Values from experiment

KAuSe2 (P4/mbm) by measurement -> unit cell a = 7.699 Å, c = 3.665 Å, 27.16 Å³ per atom
PtSbTe (P213) by measurement -> unit cell a = 6.48 Å
C10H10Br2HgN6O2 (P-1, 298 K) by measurement -> unit cell 12.17 Å³ per atom
PbV2(P2O7)2 (P-1) by measurement -> unit cell a = 4.804 Å, b = 7.113 Å, c = 7.898 Å
EuGd2BeO5 (P21/c) by measurement -> unit cell 12.01 Å³ per atom
C12H23NO6 (P1, 170 K) by measurement -> unit cell 8.85 Å³ per atom
Ti4Bi2O11 (C2/c) by measurement -> unit cell 12.19 Å³ per atom
Eu3Ga2P4 (C2/c, 90 K) by measurement -> unit cell 24.00 Å³ per atom
C7H5NO5Sr (P-1, 293 K) by measurement -> unit cell 10.21 Å³ per atom
RbGdS2 (R-3m) by measurement -> unit cell c = 22.9 Å
C7H10N2O2 (P-1, 150 K) by measurement -> unit cell 8.66 Å³ per atom
InCuSe2 (I-42d) by measurement -> unit cell a = 5.785 Å, c = 11.596 Å, 24.26 Å³ per atom
MoPt (P63/mmc) by measurement -> unit cell a = 2.787 Å, c = 4.48 Å
BaV4O9 (P2/c, 100 K) by measurement -> unit cell 11.66 Å³ per atom
CaMgSi2O6 (C2/c, 297 K) by measurement -> unit cell 10.96 Å³ per atom
V15Nb (Im-3m) by measurement -> unit cell a = 3.051 Å